Ga0.90In0.10Se
Band gap: 1.92 eV

Ga0.2In0.8P
Band gap: 1.54 eV

Ba2GaSe4
Band gap: 1.63 eV

PbGa2S4
Band gap: 2.38 eV

LuGa3
Band gap: 0 eV

GaFeO3
Band gap: 2.7 eV